PbSbO2Br is a semiconductor. Its bandgap is 2.67 eV.

Caesium bismuthide (Cs3Bi) is characterized by a bandgap of around 0.5 eV.